Experimental results

| compound | saturation moment per atom [μB], measured |
|---|---|
| CoPt3 (Fm-3m) | 0.6 |